Energy gap
- EuSe: 1.8 eV
- MgSrSnSe₄: 1.8 eV
- Hg₃AsSe₄Br: 2.1 eV
- PbSeO₃: 3.17 eV
- TlGaSe₂: 1.93 eV
- GaSe0.32Te0.68: 1.77 eV
- LaS0.108Se0.892F: 2.23 eV
- GaNb₄Se₈: 0.12 eV
- PbTe0.55Se0.35S0.1: 0.32 eV
- Cs₂CdSn₃Se₈: 2.16 eV